Li0.02Mg0.99Zr0.99N2 is a semiconductor. Its band gap is about 2.0 eV.

For Mg(ScSe2)2, Eg = 2.3 eV.

For MgYb2S4, the band gap is 2.5 eV.

Take the band gap of barium magnesium fluoride to be about 9.5 eV.